{"formula": "Co (Fm-3m, film, (111) face, 10 K): Effective spin moment (spin plus magnetic dipole term) of Co in an uncapped film 1.25 monolayers thick on Rh(111) at 10 K, enhanced over bulk Co (uncertainty 0.08; sum rules with 2.8 d holes assumed)", "source": "measured", "value [muB per Co atom]": 2.07}